SrNi₂P₂ is a metal (Eg = 0 eV). NiO is characterized by a band gap of around 3.85 eV. The band gap of NiMn is 0 eV, as it is metallic. NiPS₃ (Eg = 1.6 eV) is a semiconductor. What is the band gap of TmNiSb? It is 0.26 eV. Yb₂Ni₁₂As₇ is a metallic conductor, and has no band gap.